[lab-measured] EuMg2Sb2 (P-3m1, from the magnetic susceptibility, on a single crystal): Curie-Weiss temperature = 3.9 K
[lab-measured] MnWO4 (P2/c, along a, from the magnetic susceptibility, on a single crystal): Curie-Weiss temperature = -78 K
[lab-measured] EuNiGe3 (I4mm, along a, from the magnetic susceptibility, on a single crystal, for Eu): Curie-Weiss temperature = 3.4 K